composition, source, pressure derivative of the bulk modulus
"La2C3 (I-43d, at room temperature, by x-ray diffraction under pressure, on a powder)", experimental, 5.5